Laboratory data

FeGe (P213, powder, cubic B20, 82 K) | lab-measured | bulk modulus 147 GPa
LiCrO2 (R-3m, powder, 300 K) | lab-measured | bulk modulus 161 GPa
Gd2SrAl2O7 (I4/mmm, polycrystal) | lab-measured | bulk modulus 174.5 GPa
NiF2 (P42/mnm) | lab-measured | bulk modulus 119.7 GPa
Ba (Im-3m) | lab-measured | bulk modulus 10 GPa
AuAgTe4 (P2/c, low-pressure monoclinic P2/c, 300 K) | lab-measured | bulk modulus 41.1 GPa
Ce2RhIn8 (P4/mmm, powder, tetragonal Ho2CoGa8 type, 295 K) | lab-measured | bulk modulus 71.4 GPa
FeS2 (Pa-3) | lab-measured | bulk modulus 141.2 GPa
Mg(HO)2 (P-3m1) | lab-measured | bulk modulus 46 GPa
Mg0.96Fe2.04O4 (Fd-3m, inverse spinel, 300 K) | lab-measured | bulk modulus 178.4 GPa
YSb (Fm-3m, powder) | lab-measured | bulk modulus 58 GPa
V15Ta (Im-3m) | lab-measured | bulk modulus 178 GPa
BaBrF (P4/nmm, powder) | lab-measured | bulk modulus 42 GPa
As2O3 (P21/c, powder) | lab-measured | bulk modulus 21 GPa
Ba2CaTl2(CuO4)2 (I4/mmm, 295 K) | lab-measured | bulk modulus 111.7 GPa
Sr(FeAs)2 (I4/mmm, powder, 295 K) | lab-measured | bulk modulus 63.63 GPa